Laboratory data

compound, source, unit cell
"H7C6BrNCl (P21/c, 298 K)", experimental, 12.53 Å³ per atom
Fe3O4 (Fd-3m), experimental, "a = 8.375 Å, 10.49 Å³ per atom"
NdTlPd (P-62m), experimental, "a = 7.812 Å, c = 3.903 Å, 22.92 Å³ per atom"
"Tl2SiF6 (Fm-3m, powder, 293 K)", experimental, a = 8.563 Å
K2Mg(CO3)2 (R-3m), experimental, "a = 5.154 Å, c = 17.288 Å"
YbIn5Rh (P4/mmm), experimental, "a = 4.595 Å, c = 7.442 Å, 22.45 Å³ per atom"
AgMnO4 (P21/c), experimental, b = 8.33 Å
Al8C3N4 (R3m), experimental, "a = 3.211 Å, c = 55.08 Å, 10.93 Å³ per atom"